Table 1. Band gap of some solids
Material	E_g (eV)
Zr₃N₄ (I-43d)	1.6
ZnGeN₂	3.3
Hf₃N₄	1.8
Zn0.9Ga0.1N0.1O0.9	2.82